CuInSe2
Band gap: 1.02 eV

Na0.75Cu0.25In5S8
Band gap: 1.85 eV

AgIn5Te8 (alloy)
Band gap: 0.99 eV

InSb2Se4Br
Band gap: 1.35 eV

Sr2InO3CuS
Band gap: 2.29 eV

Al0.08In1.92Se3
Band gap: 1.8 eV